Values from experiment

TiC0.97 (Fm-3m, ceramic, rocksalt (B1), 296 K) | lab-measured | shear modulus 190 GPa